As measured, VBO3 (R-3c, from static magnetisation) is found to have a net moment of 1.8 μB per formula unit. As measured, YCo9Si4 (I4/mcm, roughly, at 2 K, from an Arrott plot of magnetisation, on a polycrystal) is found to have a net moment of 1.6 μB per formula unit. As measured, CrSiTe3 (R-3, roughly, along c, at 2 K, by magnetometry, on a single crystal) is found to have a net moment of 2.9 μB per formula unit. Fe4N (Pm-3m, give or take 0.36, at 10 K, from the saturation magnetisation, on a film) was studied experimentally, and its net moment equals 9.2 μB per formula unit. LaMn7O12 (C2/m, a remanent moment, at a low temperature, by magnetisation measurements, on a polycrystal) was studied experimentally, and its net moment equals 4 μB per formula unit.